Ag3PS4
Bandgap: 2.43 eV

AgIn5Se8
Bandgap: 1.1 eV

AgBi
Bandgap: 0 eV

Ag2F
Bandgap: 0 eV

Ag2CO3
Bandgap: 2.5 eV

Ag2PbGeS4
Bandgap: 1.68 eV